The energy gap in PbBi2Te4 amounts to 0.2 eV. SiBiTe3's energy gap is about 0.25 eV.